Tl2SiS3
Gap: 2.6 eV

TlHgCl3
Gap: 2.74 eV

AgTlSe2
Gap: 0.72 eV

TlMo6Se8
Gap: 0 eV

Tl2S5
Gap: 1.5 eV

TlErP2Se6
Gap: 2.13 eV